CdS (Fm-3m, powder) was studied experimentally, and its unit cell equals a = 5.46 Å. As measured, C7H7NO2 (Pc, 295 K) is found to have a unit cell of 9.4 Å³ per atom. As measured, V0.5W0.5 (Im-3m) is found to have a unit cell of a = 3.1 Å. YNiSi (Pnma, powder) was studied experimentally, and its unit cell equals a = 6.87 Å, b = 4.15 Å, c = 7.2 Å. FeSiO3 (Pbca) was studied experimentally, and its unit cell equals a = 5.24 Å, b = 18.42 Å, c = 9.07 Å, 10.9 Å³ per atom. CuH7C4SN2Cl (P21/c, 296 K) was studied experimentally, and its unit cell equals 11.8 Å³ per atom. PrTl3 (Pm-3m) was studied experimentally, and its unit cell equals a = 4.75 Å, 26.8 Å³ per atom. As measured, C9H10MnNO5P (P21/c, 298 K) is found to have a unit cell of 9.8 Å³ per atom. RbLiF2 (C2/c) was studied experimentally, and its unit cell equals 15.9 Å³ per atom. As measured, Na2Ti6O13 (C2/m) is found to have a unit cell of 12.2 Å³ per atom. La2Mn2Se2O3 (I4/mmm, powder, 295 K) was studied experimentally, and its unit cell equals a = 4.14 Å, c = 18.86 Å. ZnZrNb2O8 (P2/c) was studied experimentally, and its unit cell equals a = 4.81 Å, b = 5.68 Å, c = 5.08 Å. As measured, GdAgGe (P-62m, hexagonal ZrNiAl-type, 300 K) is found to have a unit cell of a = 7.17 Å, c = 4.24 Å. As measured, Ag3As0.1793Sb0.8207S3 (R3c, 299 K) is found to have a unit cell of a = 11.01 Å, c = 8.72 Å. As measured, NaPO3 (P21/c) is found to have a unit cell of 13.1 Å³ per atom. CrAuTe4 (P2/m, monoclinic P2/m) was studied experimentally, and its unit cell equals a = 5.48 Å, b = 4.02 Å, c = 7.37 Å. As measured, C38H16O4 (P-1, 298 K) is found to have a unit cell of a = 3.84 Å, b = 16.87 Å, c = 26.62 Å. CuO (I4/mmm, film, 1.75 nm) was studied experimentally, and its unit cell equals c = 5.3 Å. MnH8C6Br2NO4 (P21/c, 223 K) was studied experimentally, and its unit cell equals 12.1 Å³ per atom. MnP4O11 (P21/c) was studied experimentally, and its unit cell equals 13.7 Å³ per atom. CsHgCl3 (Pm-3m) was studied experimentally, and its unit cell equals a = 5.44 Å, 32.2 Å³ per atom. C6H9O4I (P212121, 120 K) was studied experimentally, and its unit cell equals a = 6.06 Å, b = 10.7 Å, c = 11.73 Å, 9.5 Å³ per atom. As measured, Lu0.75Sc0.25MnSi (Pnma, 295 K) is found to have a unit cell of a = 6.77 Å, b = 3.93 Å, c = 7.78 Å. YB2Ir2 (Fddd) was studied experimentally, and its unit cell equals a = 5.75 Å, b = 9.25 Å, c = 10.83 Å, 14.4 Å³ per atom. As measured, Sb2Pb2O7 (Ima2) is found to have a unit cell of a = 7.48 Å, b = 7.86 Å, c = 10.43 Å, 13.9 Å³ per atom. YMn0.9Ga0.1O3 (P63cm, doped, hexagonal, 6 K) was studied experimentally, and its unit cell equals a = 6.14 Å. As measured, CrUO4 (Pbcn, powder) is found to have a unit cell of c = 5.06 Å. As measured, SrZn5 (Pnma) is found to have a unit cell of a = 13.15 Å, b = 5.32 Å, c = 6.72 Å, 19.6 Å³ per atom. CrI2 (Cmc21, orthorhombic layered, 100 K) was studied experimentally, and its unit cell equals b = 7.5 Å, c = 13.48 Å. As measured, CuH6C3S3I (P-1, 293 K) is found to have a unit cell of 15.5 Å³ per atom. As measured, BaNi12B6 (R-3m) is found to have a unit cell of a = 9.69 Å. AgAlSe2 (I-42d, powder) was studied experimentally, and its unit cell equals a = 5.97 Å.